Going from HfS1.81Te0.19 to hafnium chloronitride (HfNCl), the bandgap rises from 0.88 eV to 3.5 eV.